RuSi0.5Ge0.5
Gap: 0.2 eV

RuTi
Gap: 0 eV

CeRu4P12
Gap: 0.08 eV

RuGe
Gap: 0.15 eV

Y3Ru4Ge13
Gap: 0 eV

RuSbTe
Gap: 0.5 eV